| Compound | Eg (eV) |
|---|---|
| In0.7Ga0.3As | 0.58 |
| LaCo2AsN | 0 |